Table 2. Band gap of some solids
Material	E_g (eV)
Ir₃Th₇	0
IrSi₃As₃	1.2
Ca₃Ir₄Ge₄	0
IrS₂	0.9
UIr₂	0
Ta₃Ir	0